Forbidden gap
- GePt: 0 eV
- Nb2Pt: 0 eV
- CePt3B: 0 eV
- SrPt3P: 0 eV
- PtCoO2: 0 eV
- Rb2PtI6: 1.33 eV